For SrCdGeSe4, Eg = 1.9 eV. Cd2NF is characterized by a band gap of 2.48 eV. For CuCd2InSe4, the band gap is about 1.05 eV. BaCd2P2 possesses a band gap of about 1.46 eV. CdLa2O2Se2 is characterized by a band gap of 3.3 eV. CdCl2 is known to have a band gap of about 6.4 eV.